Dicalcium cuprate has an energy gap of 1.7 eV. The accepted value for the energy gap of distrontium magnesium disilicate is around 7.0 eV. With an energy gap of around 10.33 eV, strontium tetraborate is an insulator. What is the energy gap of bismuth oxide fluoride (BiOF)? It is 3.6 eV. Copper(I) chromite (CuCrO2) has a 3.2 eV energy gap. Sr2GaO3CuSe's energy gap is 1.86 eV.